The gap in Cd0.245Hg0.755Te amounts to about 0.14 eV. The gap is 1.75 eV in RbHgSbSe3, against 0.9 eV in Cu2HgSnS4. The conduction band of HgIn2Te4 lies 0.86 eV above its valence band.